The band gap is 3.2 eV for praseodymium chromite (PrCrO3), 0.3 eV for Pr0.5Sr0.5MnO3, 0 eV for PrFe4P12, 0 eV for CePtSi, 0 eV for platinum (Pt), 0.64 eV for platinum monosulfide (PtS), 0 eV for PtSn, 0 eV for UPt2Si2, 0 eV for NdPt3Si and 0 eV for platinum manganese (MnPt).